The band gap of Sr3B6Rh8 is 0 eV, as it is metallic.

The band gap of uranium diboride is 0 eV, as it is metallic.

B2LaRh3 has no band gap: it is a metal.

What is the band gap of ytterbium nickel borocarbide (YbNi2B2C)? It has none, as it is a metal.